V₃Ir
Band-gap energy: 0 eV

Ir₄Lu₅Si₁₀
Band-gap energy: 0 eV

Ir₂Ga₉
Band-gap energy: 0 eV

SrIrO₃
Band-gap energy: 0 eV